Band gap
- Ti0.95Sb0.05O2: 3.1 eV
- Ti0.96Cu0.04O2: 3.06 eV